| Material | Band gap (eV) |
|---|---|
| LuPd₂Si₂ | 0 |
| UPdSn | 0 |
| BiPdSe | 0 |
| palladium diphosphide (PdP₂) | 0.65 |